## Si (Fd-3m, 295 K): piezoresistance coefficient π44 (off-diagonal resistivity, as a fraction of the unstressed resistivity, per unit of shear stress in the cube axes, tension being positive) of lightly doped p-type silicon, at room temperature
Lab-measured results
value: 138.1 × 10⁻¹¹ per Pa